Manganese(III) oxide's bandgap is 0.45 eV. Mn₅Si₃ is a metallic conductor, and has no bandgap. IrMn₃ is metallic, so its bandgap is 0 eV. Ni₂MnGa is a metal ($E_g$ = 0 eV). For barium manganese arsenide (BaMn₂As₂), the bandgap is around 0.86 eV. Platinum manganese is metallic, so its bandgap is 0 eV. Manganese monogermanide is a metal, with no bandgap. With a bandgap of about 1.0 eV, PrMnO₃ is a semiconductor. The valence and conduction bands of manganese monoselenide are separated by around 2.5 eV. It takes approximately 1.7 eV to lift an electron across the bandgap of zinc manganite (ZnMn₂O₄).